Values from experiment

Experiments find that NiO (Fm-3m, 298 K) has an elastic constant C11 of 271 GPa.